Forbidden gap
- SnTe(PbSe)₄: 0.14 eV
- Ca₂PbO₄: 2.94 eV